For BiRh, the bandgap is zero. Consider RhP2, which has a bandgap of around 1.0 eV. Rh2Ga9 has a bandgap of 0 eV. It is a metal. What is the bandgap of ErB4Rh4? It has none, as it is a metal. LaRh3 has a bandgap of 0 eV. It is a metal. It takes approximately 0.7 eV to lift an electron across the bandgap of RhTeCl. For Rh3Y7, the bandgap is zero. RhSe2 is a semiconductor with a bandgap of 0.6 eV. W3Re is a metal, with no bandgap. Ta2Re3 has a bandgap of 0 eV. It is a metal.